Y3Si5N9O's bandgap is 4.0 eV.

For Cs2NaYI6, Eg = 3.65 eV.